thallic oxide (Tl2O3)
Gap: 1.4 eV

thallium indium telluride
Gap: 0.86 eV

Cu2Tl2SnS4
Gap: 1.4 eV

Bi6Tl3
Gap: 0 eV

Tl2Sn(AsS3)2
Gap: 1.68 eV

TlSbP2S6
Gap: 2.34 eV